SnS1.4Se0.6 (E_g = 1.65 eV) is a semiconductor.

Ag2BaSnSe4 is known to have a band gap of 1.42 eV.

Li2HgSnSe4 exhibits a band gap of around 1.93 eV.

Cs2CdSn3Se8 has a 2.16 eV band gap.

LiSn has no band gap: it is a metal.

Na3Sn2ClF6 is a wide-gap material. Its band gap is approximately 3.88 eV.